La(OH)SO₄ is characterized by a gap of approximately 5.18 eV.

Na₈Sn₂(Ge₂S₆)₂ is a semiconductor. Its gap is around 2.06 eV.

The valence and conduction bands of Ba₃S(GeOS₃) are separated by around 3.63 eV.

Na₂ZnSn₂S₆ exhibits a gap of 2.71 eV.

CuLa₃GeS₇ is a semiconductor. Its gap is 2.57 eV.

CaS is a wide-gap material whose gap is 4.4 eV.

Ag₂CdSiS₄ possesses a gap of approximately 2.56 eV.

CaCe₂S₄ is characterized by a gap of 2.15 eV.

The gap of Mn₂Ga₂S₅ (1.58 eV) is narrower than that of CuGaSSe (2.08 eV).